Experimental results

Experiment gives TiRu (Pm-3m) a unit cell of a = 3.06 Å. Experiments find that Ir3W (P63/mmc) has a unit cell of a = 5.496 Å, c = 4.39 Å, 14.35 Å³ per atom. Experiments find that V2P2O9 (Pca21, 120 K) has a unit cell of a = 7.7 Å, b = 9.578 Å, c = 16.582 Å, 11.76 Å³ per atom. Experiment gives NaH5C6PO3 (C2/c, 110 K) a unit cell of 10.45 Å³ per atom. Experiment gives CeRhSi3 (I4mm, polycrystal, 295 K) a unit cell of a = 4.235 Å, c = 9.788 Å. Experiments find that Y3Al5O12 (Ia-3d) has a unit cell of a = 12.009 Å. Experiments find that C26H23O2 (P-1, 100 K) has a unit cell of 9.51 Å³ per atom. Experiment gives Ce2Te7Br2O17 (P2/c, 100 K) a unit cell of 17.67 Å³ per atom. Experiment gives Na3YCl6 (P21/c, powder) a unit cell of b = 7.257 Å. Experiment gives B2Pb6SO12 (Pnma) a unit cell of a = 6.492 Å, b = 11.645 Å, c = 17.904 Å, 16.11 Å³ per atom. Experiments find that Li0.12Na0.88NbO3 (R3c) has a unit cell of a = 5.474 Å, c = 13.736 Å. Experiment gives H6C3Cl2O (Pbca, 195 K) a unit cell of a = 7.829 Å, b = 10.025 Å, c = 14.764 Å, 12.07 Å³ per atom. Experiments find that BaOsF6 (R-3, 100 K) has a unit cell of a = 7.329 Å, c = 7.266 Å. Experiment gives RbOsF6 (R-3, powder) a unit cell of c = 7.75 Å. Experiment gives SiO2 (P3121) a unit cell of a = 4.916 Å, c = 5.408 Å. Experiment gives Pr2ReO5 (I4/m, tetragonal, eclipsed Re2O8 dimers, 300 K) a unit cell of a = 8.841 Å, c = 5.915 Å. Experiments find that TcBr3 (Pmmn, 149 K) has a unit cell of a = 5.976 Å, b = 11.062 Å, c = 6.387 Å, 26.39 Å³ per atom. Experiment gives RuAsS (P21/c, powder) a unit cell of c = 6.02 Å. Experiment gives C32H44N2O6 (P-1, 100 K) a unit cell of a = 5.169 Å, b = 10.846 Å, c = 13.538 Å. Experiments find that Mn0.3Al0.7Ni3 (Pm-3m) has a unit cell of a = 3.577 Å. Experiments find that SrAg1.12Zn0.88 (Imma) has a unit cell of a = 4.767 Å, b = 7.809 Å, c = 8.101 Å. Experiment gives Mn2.7Pt0.3In (P-43m, cubic gamma-brass structure, 300 K) a unit cell of a = 9.46 Å. Experiments find that Co1.82Fe0.18Si (Pnma, doped, orthorhombic Co2Si) has a unit cell of c = 7.102 Å. Experiment gives Nd5.68W0.75Mo0.25O12 (Fm-3m, cubic defect fluorite 2x2x2 superstructure, 295 K) a unit cell of a = 10.929 Å. Experiments find that LiCeP4O12 (C2/c, 298 K) has a unit cell of 12.89 Å³ per atom. Experiment gives LiTa3O8 (C2/c, powder) a unit cell of a = 9.41 Å, b = 11.521 Å, c = 5.051 Å. Experiments find that FeP4C4O10 (P21/c, 223 K) has a unit cell of 15.80 Å³ per atom. Experiments find that Zn0.8525Cd0.1475S (P63mc) has a unit cell of a = 3.868 Å. Experiments find that SnO2 (P42/mnm, powder) has a unit cell of a = 4.736 Å, c = 3.186 Å. Experiment gives LuIr (Pm-3m) a unit cell of a = 3.332 Å, 18.50 Å³ per atom. Experiment gives CaNiGe (P4/nmm) a unit cell of a = 4.193 Å, c = 6.626 Å. Experiment gives TmIn3 (Pm-3m) a unit cell of a = 4.561 Å, 23.72 Å³ per atom.